The bandgap in lanthanum gallate (LaGaO3) amounts to around 4.4 eV.

What is the bandgap of LaS0.513Se0.487F? It is about 2.35 eV.

La3Ir3O11 is a narrow-gap material with a bandgap of about 0.06 eV.

Another example is LaSeF (P4/nmm), with a bandgap of 2.2 eV.

Lanthanum aluminium oxide has a bandgap of around 5.6 eV.

LaIr5 is a metallic conductor, and has no bandgap.